What is the bandgap of Cu2Te? It is 1.04 eV. Consider BiTeBr, which has a bandgap of 0.62 eV. Take the bandgap of SiSbTe3 to be 0.6 eV. PdSbTe is metallic, so its bandgap is 0 eV.